Reported measurements

Researchers measured BaRuO3 (Pm-3m, 3C cubic perovskite) and found that its saturation moment per atom is 0.16 μB.